BaLa2Ti3O10 possesses a band gap of approximately 3.33 eV. The band gap in La2O2SO4 amounts to about 5.3 eV. Bi1.5Sb0.5YO4Cl has a wider band gap (2.1 eV) than FeOCl (1.9 eV). CaFeOS and Be2SiO4 have band gaps of 1.43 and 8.5 eV, respectively. ZnBi12O20 is a semiconductor. Its band gap is 2.69 eV. With a band gap of approximately 3.5 eV, InGaZnO4 is a wide-gap material. What is the band gap of KAl0.33Te1.67O6? It is 2.05 eV. Si3(BiO3)4 is characterized by a band gap of approximately 4.35 eV.